Laboratory data

BaCu4As2 (R-3m) by measurement -> unit cell a = 4.234 Å, c = 24.475 Å, 18.09 Å³ per atom
Mn3Al2Si3O12 (Ia-3d, 261 K) by measurement -> unit cell a = 11.615 Å, 9.79 Å³ per atom
C11H7AuIN (P-1, 296 K) by measurement -> unit cell a = 4.74 Å, b = 9.804 Å, c = 12.383 Å
Ba2AsSbSe5 (P21, monoclinic Ba2As2Se5 type, 293 K) by measurement -> unit cell a = 9.52 Å, b = 12.522 Å, c = 10.227 Å
KSmGeSe4 (P21, 298 K) by measurement -> unit cell 28.80 Å³ per atom
Fe5PB2 (I4/mcm, powder, tetragonal Cr5B3 type, 300 K) by measurement -> unit cell a = 5.487 Å, c = 10.353 Å
H5C2N5 (Pbca, 164 K) by measurement -> unit cell a = 5.378 Å, b = 11.086 Å, c = 13.58 Å, 8.43 Å³ per atom
Ni2GeO4 (Fd-3m, powder, 295 K) by measurement -> unit cell a = 8.224 Å
CdHg2SO6 (P-1) by measurement -> unit cell 14.59 Å³ per atom
SrCaC2O6 (Pmc21) by measurement -> unit cell a = 5.214 Å, b = 6.43 Å, c = 7.301 Å, 12.24 Å³ per atom
BaSi2 (P-3m1) by measurement -> unit cell a = 4.047 Å, c = 5.33 Å
NbCoTe2 (Cmce) by measurement -> unit cell a = 7.84 Å, b = 14.431 Å, c = 6.237 Å, 22.05 Å³ per atom
In0.95Hg0.05 (I4/mmm, 78 K) by measurement -> unit cell c = 4.853 Å
CePt2In7 (I4/mmm, body-centered tetragonal) by measurement -> unit cell a = 4.611 Å, c = 21.647 Å
C18H15NO2 (P21, 193 K) by measurement -> unit cell a = 10.494 Å, b = 6.123 Å, c = 10.705 Å
Ba5V5O14 (P-3m1, powder) by measurement -> unit cell a = 5.78 Å, c = 11.897 Å
La3MnBi5 (P63/mcm, 193 K) by measurement -> unit cell a = 9.714 Å, c = 6.488 Å, 29.46 Å³ per atom
K2Li14Zr3O14 (Immm) by measurement -> unit cell a = 7.243 Å, b = 7.764 Å, c = 12.446 Å, 10.60 Å³ per atom
CsCuZrS3 (Cmcm, 293 K) by measurement -> unit cell a = 3.781 Å
SrDy2CuO5 (Pnma) by measurement -> unit cell a = 12.081 Å, b = 5.604 Å, c = 7.13 Å, 13.41 Å³ per atom
BaPdAs2 (Cmcm) by measurement -> unit cell a = 4.678 Å, b = 17.33 Å, c = 4.574 Å
C2H3O4N4 (P21, 294 K) by measurement -> unit cell 10.09 Å³ per atom
SmCuZnAs2 (P-3m1) by measurement -> unit cell a = 4.142 Å, c = 6.756 Å
TaAlO4 (C2/m) by measurement -> unit cell 11.73 Å³ per atom